{"formula": "Pd2Cl2O (I41/amd)", "source": "experimental", "unit cell": "a = 6.31 Å, c = 9.87 Å"}
{"formula": "B4CCl6O (R3m, 292 K)", "source": "experimental", "unit cell": "a = 11.15 Å, c = 7.59 Å, 22.7 Å³ per atom"}
{"formula": "Mn3H4C4P2O10 (P-1, 293 K)", "source": "experimental", "unit cell": "10.9 Å³ per atom"}
{"formula": "MgB4H18O16 (P-1)", "source": "experimental", "unit cell": "8.6 Å³ per atom"}